RbCuTeS3's band gap is about 1.95 eV.

Sr2ScO3CuSe possesses a band gap of 2.95 eV.

CuIn5S8 is a semiconductor with a band gap of around 1.3 eV.

$E_g$(Cu2ZnSn0.5Ge0.5S4) = 1.94 eV.

With a band gap of around 2.8 eV, Cu2SrGeS4 is a semiconductor.

Consider Cu6Ge6O18, which has a band gap of 3.47 eV.